Values from experiment

TiC (Fm-3m) by measurement -> formation enthalpy -184 kJ/mol
PbCl2 (Pnma, at 298 K) by measurement -> formation enthalpy -359.5 kJ/mol
Cu30Ni29Sn41 (P63/mmc, 298 K) by measurement -> formation enthalpy -2210 kJ/mol
Np2O5 (C2/c, at 298 K) by measurement -> formation enthalpy -2163 kJ/mol
Se (P21/c, 0 K) by measurement -> formation enthalpy 2.151 kJ/mol
GeTe (R3m, at 298 K) by measurement -> formation enthalpy -49.6 kJ/mol
InAs (F-43m, at 298 K, by tin solution calorimetry) by measurement -> formation enthalpy -60 kJ/mol
EuH12Cl3O6 (P2/c, at 298 K) by measurement -> formation enthalpy -2789 kJ/mol
Na3WO3N (Pmn21) by measurement -> formation enthalpy -1360 kJ/mol
ThTi2O6 (C2/m, 298 K) by measurement -> formation enthalpy -3097 kJ/mol
NiCl2 (R-3m, 298 K) by measurement -> formation enthalpy -304.8 kJ/mol
CeAl2 (Fd-3m, powder, 300 K) by measurement -> formation enthalpy -150 kJ/mol
CdSO4 (Pmn21, powder) by measurement -> formation enthalpy -933.2 kJ/mol
GdPd (Cmcm, powder) by measurement -> formation enthalpy -165.2 kJ/mol
TmPt3 (Pm-3m, give or take 0.022, by direct synthesis calorimetry) by measurement -> formation enthalpy -364 kJ/mol
Zn2SiO4 (R-3, 298 K) by measurement -> formation enthalpy -1643 kJ/mol
NiF2 (P42/mnm, 298 K) by measurement -> formation enthalpy -651 kJ/mol
CaSO4 (Cmcm) by measurement -> formation enthalpy -1434 kJ/mol
HfTiO4 (Pbcn, powder, orthorhombic alpha-PbO2 type, disordered, 298 K) by measurement -> formation enthalpy -2034 kJ/mol
Cu2SnS3 (Cc, powder) by measurement -> formation enthalpy -263.8 kJ/mol
Ni3S2 (R32, give or take 0.017, at 298 K, by oxide-melt solution calorimetry) by measurement -> formation enthalpy -216 kJ/mol
Y3Pd4 (R-3, give or take 0.038, by direct-synthesis calorimetry) by measurement -> formation enthalpy -650 kJ/mol
YSn3 (Pm-3m) by measurement -> formation enthalpy -209.2 kJ/mol
ZrAl2 (P63/mmc) by measurement -> formation enthalpy -162 kJ/mol
IrSi (Pnma, powder) by measurement -> formation enthalpy -127.6 kJ/mol
Dy2O3 (Ia-3, powder, 298.15 K) by measurement -> formation enthalpy -1864 kJ/mol
GdClO (P4/nmm, powder, 298 K) by measurement -> formation enthalpy -994.6 kJ/mol
Th5Sn3 (P63/mcm, 298 K) by measurement -> formation enthalpy -510.4 kJ/mol
LiBr (Fm-3m, 298 K) by measurement -> formation enthalpy -350.2 kJ/mol
Cu0.2Ni2.8Sn (P63/mmc, 298 K) by measurement -> formation enthalpy -93.2 kJ/mol
GaSb (F-43m, 298 K) by measurement -> formation enthalpy -45.91 kJ/mol
LaSb2 (Cmce, 300 K) by measurement -> formation enthalpy -276 kJ/mol